Experimental results

Experiment gives Zn3Ta2O8 (C2/c, powder, UV-Vis diffuse reflectance) a band gap of 4.5 eV.
Experiments find that NaSbS2 (Fm-3m, optical absorption) has a band gap of 1.46 eV.
Experiments find that SrGeSe2O (P212121, UV-vis diffuse reflectance) has a band gap of 3.16 eV.
Experiment gives W0.98Zn0.02O3 (P21/c, doped, monoclinic, UV-Vis diffuse reflectance) a band gap of 3.09 eV.
Experiment gives GaS (P63/mmc, derivative of transmittance and reflectance spectra) a band gap of 2.55 eV.
Experiment gives Pb0.975Na0.025Se0.5S0.25Te0.25 (Fm-3m, infrared diffuse reflectance) a band gap of 0.28 eV.
Experiment gives BaMn2As2 (I4/mmm, infrared transmission) a band gap of 0.86 eV.
Experiment gives Bi2MoO6 (Pca21, powder, orthorhombic gamma (Aurivillius), UV-visible diffuse reflectance) a band gap of 2.64 eV.